Be₁₃Eu has a bandgap of 0 eV. It is a metal. BeAu is metallic, so its bandgap is 0 eV.